| Crystal | Band gap (eV) |
|---|---|
| Cu₂Tl₂SnS₄ | 1.4 |
| Cu₃YTe₃ | 0.72 |
| CuBS₂ | 3.61 |
| CsCu₅Se₃ | 1.4 |
| CuY₃GeS₇ | 2.12 |
| Ba₂ZnCu₂(SeO)₂ | 2.22 |